The valence and conduction bands of Ba0.42Sr0.58Si2 are separated by 1.17 eV. SrGa2O4 is characterized by a bandgap of 4.7 eV. With a bandgap of approximately 4.1 eV, Sr3GeOS4 is a wide-gap material. For SrO, $E_g$ = 5.8 eV. SrIr2 is a metal ($E_g$ = 0 eV). Sr2GaO3CuS is a semiconductor whose bandgap is 2.43 eV. SrS is a wide-gap material with a bandgap of approximately 4.1 eV. What is the bandgap of Sr2FeMoO6? It has none, as it is a metal. Sr3MgSi2O8 ($E_g$ = 5.96 eV) is an insulator. The bandgap in SrGeOSe2 amounts to approximately 3.16 eV.